Band gap
- DyNbO4: 4.93 eV
- Lu0.5Er0.5VO4: 3.68 eV